How wide is the energy gap in KBe2BO3F2? It's approximately 8.43 eV.

YSeBO2 possesses an energy gap of around 3.45 eV.